The forbidden gap of PtTa is 0 eV, as it is metallic.

For PrCu2Si2, the forbidden gap is zero.

The forbidden gap of PrCrO3 is 3.2 eV.

PrAg2In is metallic, so its forbidden gap is 0 eV.

The forbidden gap of Pr2TeO6 is 3.7 eV.

Consider Pr0.5Sr0.5MnO3, which has a forbidden gap of around 0.3 eV.